Band gap
- BiCuSO: 1.07 eV
- CaS: 4.4 eV
- Gd₂S₃: 2.55 eV
- Bi2Te1.5S1.5: 0.2 eV
- SnS1.2Se0.8: 1.71 eV
- PbGa₄S₇: 3.08 eV
- RuS1.90: 1.25 eV
- MgY₆Si₂S₁₄: 2.26 eV
- Ag0.5In0.5ZnS2: 1.95 eV
- ZnHg₃S₂Cl₄: 2.65 eV